composition & method & unit cell \\
\hline
Ce2Fe2S2O3 (I4/mmm, powder) & experiment & a = 4.002 Å \\
GdH7C2SO8 (P-1, 293 K) & experiment & 9.39 Å³ per atom \\
KGdTe2 (R-3m) & experiment & a = 4.497 Å, c = 24.433 Å, 35.66 Å³ per atom \\
PbC4O4 (I41/amd, SrADC type, tetragonal, 300 K) & experiment & a = 7.284 Å, c = 10.325 Å \\
Nd2Co2AlC (Immm) & experiment & a = 4.117 Å, b = 6.113 Å, c = 8.792 Å \\
CuBiTeO (P4/nmm, powder, 293 K) & experiment & a = 4.039 Å, c = 9.527 Å \\
CoCO7N11H14 (I41md, 133 K) & experiment & a = 7.893 Å, c = 19.125 Å, 8.76 Å³ per atom \\
C8H10O5 (P21, 123 K) & experiment & 8.77 Å³ per atom \\
Mn2.7Ga (I4/mmm, 300 K) & experiment & a = 3.91 Å, c = 7.117 Å \\
PbGa2S4 (Fddd, 300 K) & experiment & a = 12.167 Å, b = 20.418 Å, c = 20.701 Å \\
BH3OF4 (P-1) & experiment & a = 4.758 Å, b = 6.047 Å, c = 6.352 Å \\
PbWO4 (I41/a) & experiment & a = 5.445 Å, c = 12.05 Å, 14.89 Å³ per atom \\
C8H12ClCu (P-1, 173 K) & experiment & 9.85 Å³ per atom \\
MgCr2O4 (Fd-3m) & experiment & a = 8.336 Å \\
C6H7INO4 (P-1, 298 K) & experiment & 11.61 Å³ per atom \\
InPt5P (P4/mmm, powder) & experiment & a = 3.95 Å, c = 6.981 Å \\
SrBiBrO2 (Cmcm) & experiment & a = 5.768 Å, b = 12.825 Å, c = 5.646 Å \\
NaErO2 (C2/c) & experiment & 13.45 Å³ per atom \\
SrLiGaN2 (C2/m) & experiment & 13.00 Å³ per atom \\
BaCu2Si2O7 (Pnma) & experiment & a = 6.856 Å, b = 13.172 Å, c = 6.89 Å, 12.96 Å³ per atom \\
Pb2SO5 (C2/m) & experiment & a = 13.746 Å, b = 5.696 Å, c = 7.066 Å \\
Ba3MnN3 (P63/m) & experiment & c = 5.586 Å \\
C4H8Br4STe (P-1, 100 K) & experiment & 16.05 Å³ per atom \\
ZnCO3 (R-3c) & experiment & a = 4.653 Å, c = 15.025 Å, 9.39 Å³ per atom \\
YbMnO3 (P63cm, 293 K) & experiment & a = 6.058 Å, c = 11.356 Å, 12.03 Å³ per atom \\
C5H6AgClN4O6 (P-1, 295 K) & experiment & 11.02 Å³ per atom \\
Ba2FeReO6 (Fm-3m) & experiment & a = 8.05 Å \\
BaMg2Ga2N4 (I4/m, 293 K) & experiment & a = 8.365 Å, c = 3.441 Å \\
La2PdGa12 (P4/nbm, 293 K) & experiment & c = 15.554 Å \\
NdGa (Cmcm) & experiment & b = 11.34 Å, c = 4.197 Å \\
Ba3Lu4O9 (R3) & experiment & a = 6.03 Å, c = 24.753 Å \\
CaIrO3 (Cmcm, post-perovskite, Cmcm setting) & experiment & a = 3.147 Å, b = 9.859 Å \\